Band gap
- Cu3V2O8: 2.0 eV
- TmV2BiO8: 2.61 eV
- KVO3: 3.1 eV
- V3Ni: 0 eV
- Sr2V2O7: 2.97 eV
- V3AsN: 0 eV